For Al0.25Ga0.25In0.5P, Eg = 2.25 eV.

As0.19P0.81 possesses a gap of 0.2 eV.

Cu₃PS₃Se is characterized by a gap of approximately 2.06 eV.

Eg(LiMgP) = 2.43 eV.

CdP₄ is a semiconductor whose gap is approximately 1.0 eV.

What is the gap of KPAuSe₃? It is 1.93 eV.

The gap is 2.49 eV in CdAg₂(PS₃)₂, against 0.3 eV in P (black).

It takes 0.25 eV to lift an electron across the gap of FePS.

Cs₄GeP₄Se₁₂ is a semiconductor with a gap of approximately 2.0 eV.